formula, source, resistivity [μΩ cm]
"NiB (Cmcm, 295 K)", measured, 50
"ThGa4Co (Cmcm, along c, 300 K)", measured, 35
"ZrSiS (P4/nmm, tetragonal layered, in the basal plane, 300 K)", measured, 15
"Tl5Te3 (I4/mcm, 300 K)", measured, 250